Ti(SnO2)2 is characterized by a band gap of 1.5 eV. For Bi3TiNbO9, Eg = 3.1 eV.